KSmGeSe₄ possesses a band gap of 2.2 eV.

Another example is Fe₂GeS₄, with a band gap of 1.36 eV.

LuGe₂ is metallic, so its band gap is 0 eV.

BaPt₄Ge₁₂ is a metal (E_g = 0 eV).

With a band gap of 2.12 eV, Ag₂BaGeS₄ is a semiconductor.

How wide is the band gap in ZrGeTe₄? It's 0.5 eV.